Laboratory data

Experiments find that BiMn2O5 (Pbam) has a Néel temperature of 39 K.

Experiment gives CoNdSi (P4/nmm, give or take 1, of the Nd moments, by susceptibility and neutron diffraction, on a powder, for Nd) a Néel temperature of 7 K.

Experiments find that Sr2MnSi2O7 (P-421m) has a Néel temperature of 3.4 K.

Experiments find that RbMnF4 (P21/c) has a Néel temperature of 3.7 K.

Experiment gives SmIr2Si2 (P4/nmm, from the specific heat, on a polycrystal) a Néel temperature of 22 K.

Experiments find that NdCo2Si2 (I4/mmm, of the Nd moments, by magnetic and neutron diffraction measurements, on a single crystal, for Nd) has a Néel temperature of 32 K.

Experiments find that Al2NiTb (Cmcm, of the Tb moments, with ferrimagnetic order below 11.0 K, by magnetic measurements, on a polycrystal, for Tb) has a Néel temperature of 22 K.

Experiments find that EuPtAs (I41md, by heat capacity and magnetic susceptibility, on a single crystal) has a Néel temperature of 15 K.